Table 8. Band gap of some solids
Material	$E_g$ (eV)
TaTe₄	0
K₂Cd₃Te₄	2.26
TeO₃	3.25
ZnGa₂Te₄	1.35
Cs₂TeI₆	1.5
Pb0.93Sn0.07Te	0.16